Table 8. Forbidden gap of some solids
Material	Eg (eV)
HfN	0
LiZnN	1.98
Ni(CN)2	2.0
Hg(CNO)2	4.4